When Pt (Fm-3m, the shortest of the measured bulk lifetimes) is measured, the positron lifetime is 99 ps.